Reported measurements

| formula | work function [eV], experimental |
|---|---|
| Ce (Fm-3m, film, 295 K) | 2.9 |
| PdSe2 (Pbca, film, 20 layers, puckered pentagonal layered) | 4.88 |